Table 3. Gap of some solids
Material	E_g (eV)
SrNi2Ge2	0
CeNi2Si2	0
FeNiSb6	0.16
YbNi2	0